As measured, Ca(BeN)2 (I4/mcm) is found to have a unit cell of a = 5.56 Å, c = 6.88 Å.
As measured, Sr2FeTaO6 (Pnma, 280 K) is found to have a unit cell of a = 5.62 Å.